| Material | $E_g$ (eV) |
|---|---|
| CrSiTe3 | 0.4 |
| HgCr2S4 | 1.4 |
| NiCr2O4 | 1.8 |
| CrCl3 | 3.0 |
| Rb2Cr3As3 | 0 |
| Sb1.97Cr0.03Te3 | 0.17 |